[lab-measured] La2O3 (P-3m1, powder): Pressure above which new low-angle reflections appear on compressing A-type La2O3, interpreted as a superlattice with a monoclinic distortion of the A-type cell: value = 7.5 GPa
[lab-measured] BiTeI (P3m1, trigonal P3m1 to orthorhombic Pnma): structural transition P3m1 to Pnma: value = 8.8 GPa